Cobalt triphosphide is a narrow-gap material whose bandgap is 0.43 eV.

RbTiPO5 (E_g = 3.35 eV) is a wide-gap material.

With a bandgap of about 1.66 eV, ZnSnP2 (chalcopyrite) is a semiconductor.

LaCd3P3 possesses a bandgap of 0.73 eV.

NaTePO5 exhibits a bandgap of about 3.83 eV.

Another example is LaMnPO, with a bandgap of approximately 1.0 eV.